Cu0.11Li0.89GaO2
Gap: 3.0 eV

Ga0.878In0.122As0.113Sb0.887
Gap: 0.58 eV